Measured properties

[experimental] MnO (Fm-3m, rocksalt, paramagnetic, 300 K): unit cell = a = 4.446 Å
[experimental] Ag2CuGaF7 (Imma, powder): unit cell = a = 7.2 Å, b = 10.34 Å, c = 7.755 Å
[experimental] LaRhIn5 (P4/mmm): unit cell = a = 4.677 Å
[experimental] KTlO (C2/m): unit cell = b = 3.625 Å
[experimental] CaTe (Fm-3m, powder): unit cell = a = 6.348 Å
[experimental] C20H12Cl2N4O4 (Cc, 293 K): unit cell = a = 11.26 Å, b = 9.261 Å, c = 18.389 Å
[experimental] CaCuP (P63/mmc): unit cell = c = 7.803 Å
[experimental] UCoO4 (Imma): unit cell = a = 6.497 Å, b = 6.952 Å, c = 6.497 Å
[experimental] KB2H3O5 (P-1, 296 K): unit cell = 10.28 Å³ per atom
[experimental] C9H10N2O (P-1, 296 K): unit cell = 9.21 Å³ per atom
[experimental] Co1.9MnGa1.1 (F-43m): unit cell = a = 5.778 Å
[experimental] TiPt (Pmma, powder): unit cell = c = 4.84 Å
[experimental] CaCu3Cr4O12 (Im-3): unit cell = a = 7.237 Å
[experimental] Na3SiH3O5 (P21/c): unit cell = 10.53 Å³ per atom
[experimental] USiPbO6 (P21/c): unit cell = 16.77 Å³ per atom
[experimental] Nb0.1Mo0.9B2 (P6/mmm, AlB2-type hexagonal): unit cell = a = 3.058 Å